The forbidden gap of Tl₂GeTe₅ is 0.17 eV.

Zn0.9Ge0.9Ga0.2N2's forbidden gap is approximately 3.05 eV.